Cs2HgB9Se9 (P-1) by measurement -> unit cell 24.61 Å³ per atom
C8H6ClN3O2S4 (P-1, 293 K) by measurement -> unit cell 13.89 Å³ per atom
Hg2WO4 (C2/c) by measurement -> unit cell a = 8.73 Å, b = 11.476 Å, c = 4.932 Å
Co6C13S2O12 (Cc) by measurement -> unit cell 16.59 Å³ per atom
ScRuSi (P-62m, hexagonal Fe2P-type (ZrNiAl-type), 300 K) by measurement -> unit cell a = 6.878 Å, c = 3.375 Å
Co3Sn0.6In1.4S2 (R-3m) by measurement -> unit cell a = 5.317 Å, c = 13.57 Å
Ba0.8K0.2Fe2As2 (Fmmm, 1.7 K) by measurement -> unit cell a = 5.577 Å, b = 5.546 Å, c = 13.074 Å
KIO2F2 (Pca21) by measurement -> unit cell a = 8.394 Å
BaGe4O9 (P321, powder) by measurement -> unit cell a = 11.61 Å, c = 4.74 Å
EuIn4 (C2/m) by measurement -> unit cell 27.29 Å³ per atom
V3Pb5ClO12 (P63/m) by measurement -> unit cell a = 10.331 Å, c = 7.343 Å, 16.16 Å³ per atom
B4W (P63/mmc) by measurement -> unit cell a = 5.2 Å, c = 6.34 Å, 7.42 Å³ per atom